compound, source, value [site occupancy fraction]
"Ge2Sb2Te5 (P-3m1, 293 K): Measured degree of Ge/Sb order in trigonal Ge2Sb2Te5 at room temperature: Sb occupancy of the outer cation site, beside the van der Waals gap (1 would be full order with Sb outside and Ge in the block centre, 0.5 random mixing, 0 the reverse order); uncertainty 0.04, with Ge refined to 0.33 on the same site", experimental, 0.66